Lanthanum manganite is a semiconductor whose band gap is 1.1 eV.

For La3Ir3O11, the band gap is around 0.06 eV.